BiPO4 (P21/c)'s band gap is 3.85 eV. Another example is GeP, with a band gap of 0.9 eV. WP2 has no band gap: it is a metal. Ga0.2In0.8P has a 1.54 eV band gap. Eg(FePS) = 0.25 eV. P (black) has a 0.3 eV band gap. As0.19P0.81 is a narrow-gap material. Its band gap is approximately 0.2 eV. In(PO3)3 is an insulator whose band gap is about 5.6 eV. BaCd2P2 possesses a band gap of 1.46 eV. Rh2P is a metal (Eg = 0 eV).